Table 2. Bandgap of some solids
Material	Eg (eV)
HfV₂Ga₄	0
HfNi₂Sn	0